compound & method & value [A per unit Ta mole fraction] \\
\hline
Ta (Im-3m, film, 295 K): Slope of the bcc Ta-Ti lattice constant with Ta mole fraction x, from the linear fit a = 3.2718 A + 0.0274 A * x over 34 to 86 at.% Ta; positive means that replacing Ta by Ti shrinks the cell, by 0.000274 A per at.% Ti & experiment & 0.0274 \\